Magnesium tungsten oxide has a 4.06 eV forbidden gap.

For CaMg2AlN3, Eg = 3.54 eV.